| Crystal | Eg (eV) |
|---|---|
| Tl2HgGeSe4 | 1.28 |
| Hg7InS6Cl5 | 2.54 |
| mercury thiochromite (HgCr2S4) | 1.4 |
| K2HgSnSe4 | 2.01 |
| Tl2SnHgSe4 | 1.26 |
| YHg3 | 0 |
| elemental mercury (Hg) | 0 |
| mercuric chloride (HgCl2) | 4.4 |
| BaHgSe2 | 1.56 |
| CsHgSbSe3 | 1.65 |